Reported measurements

formula	value (lab-measured) [micro-eV/atom]
Co (Fm-3m, film, (111) face): Volume (thickness-independent) term K2V of the second-order uniaxial magnetic anisotropy of uncapped Co(111) films on Cu(111), 2 to 6 monolayers thick, at reduced temperature T/Tc = 0.2; positive favours magnetisation along the film normal	98